Table 2. Forbidden gap of some solids
Material	Eg (eV)
sodium niobium oxide (NaNbO3)	3.4
barium metatitanate	3.22
BT4	3.7
cerium orthoniobate	3.25
lithium ditungstate	4.03
Ba5(BO3)3F	5.3
lithium ruthenate (Li2RuO3)	0.11
dysprosium orthochromite	3.28
calcium iridate (CaIrO3)	0.34
Li2SnTeO6	4.0